How wide is the band gap in KCuCe₂S₆? It's approximately 1.8 eV. Cu2.09Zn1.06Ge0.95Se4 exhibits a band gap of 1.31 eV.